It takes around 3.21 eV to lift an electron across the band gap of gadolinium orthochromite. Cr₅Si₃ is a metal, with no band gap. Chromium(III) sulfide (Cr₂S₃)'s band gap is 0.9 eV. The band gap of Cr₃B₄ is 0 eV, as it is metallic. For CuSnCrS₄, the band gap is 0.9 eV. SmCo₉Si₄ is a metallic conductor, and has no band gap. Ce₂CoIn₈ is a metal (Eg = 0 eV). With a band gap of around 2.5 eV, cobalt chromite (CoCr₂O₄) is a semiconductor. CoNb₄Si is a metal (Eg = 0 eV). CeCoGe₃ has no band gap: it is a metal.